La₄Ge₃S₆O₆
Bandgap: 3.67 eV

LaSbSe₂O
Bandgap: 1.0 eV

Ir₃La₇
Bandgap: 0 eV

LaFS0.51Se0.49
Bandgap: 2.35 eV